Zr2.86N3.52O0.48 is a semiconductor. Its bandgap is 1.75 eV. With a bandgap of around 4.56 eV, Y4AlSiNO8 is a wide-gap material.